ThNi₅
Band gap: 0 eV

CuTh₂
Band gap: 0 eV

thorium nitride fluoride
Band gap: 3.0 eV

C₂CoTh
Band gap: 0 eV

dithorium tricarbide (Th₂C₃)
Band gap: 0 eV

ThTeO
Band gap: 1.45 eV